Consider Rb7Sb3Cl16, which has a gap of 3.27 eV.

What is the gap of SrRbFe4As4? It has none, as it is a metal.

Rb2Hg6S7 is a semiconductor with a gap of approximately 1.55 eV.

Rb2Ag2GeSe4 (Eg = 1.83 eV) is a semiconductor.